Another example is Ge38Sb8I8, with a gap of approximately 1.16 eV.

The gap in PbBi0.4Sb1.6Te4 amounts to 0.16 eV.

The conduction band of Ce3Sb4Au3 lies about 0.07 eV above its valence band.

$E_g$(Ga0.878In0.122As0.113Sb0.887) = 0.58 eV.

TmNiSb is a narrow-gap material whose gap is approximately 0.26 eV.

Consider SbI3(S8)3, which has a gap of 2.52 eV.

Cs2Sb2Sn3S10 has a 2.34 eV gap.

Gd4Sb3 has a gap of 0 eV. It is a metal.

The valence and conduction bands of InSb2S4Cl are separated by 1.8 eV.

U3Sb4Rh3 is a metal ($E_g$ = 0 eV).